Table 1. Band-gap energy of some solids
Material	$E_g$ (eV)
lead(II) chromate (PbCrO4)	2.3
Ba3Fe2O5Cu2S2	1.03
lithium iridate (Li2IrO3)	0.34
lithium indate (LiInO2)	4.0
Ca3Mn2O7	1.29
La4Ti3O12	3.9